Table 7. Band gap of some solids
Material	Eg (eV)
Be0.6Zn0.4O	5.01
Sr2Ni0.6Zn0.4TeO6	3.8
zinc rhodium oxide	2.2
Zn3(PS4)2	3.3